Experimental results

Zn4B6O12Se (I-43m, powder, 300 K) | experimental | unit cell a = 7.685 Å
Zr0.854Ti0.146O2 (P21/c) | experimental | unit cell a = 5.127 Å, b = 5.154 Å, c = 5.322 Å
LaGa3Cu (I4mm, 293 K) | experimental | unit cell a = 4.284 Å, c = 10.448 Å, 19.17 Å³ per atom
Zn2NBr0.62I0.38 (Pnma, 293 K) | experimental | unit cell a = 6.249 Å, b = 6.164 Å, c = 7.824 Å